Nb₃Ir has a band gap of 0 eV. It is a metal.

With a band gap of 0.98 eV, IrSb₂ is a semiconductor.